It takes about 9.8 eV to lift an electron across the band gap of barium lithium fluoride.

Li2SrSnS4 is a wide-gap material with a band gap of around 3.1 eV.

Consider Li6PS5Cl, which has a band gap of 3.88 eV.

Lithium strontium aluminum fluoride is known to have a band gap of approximately 10.4 eV.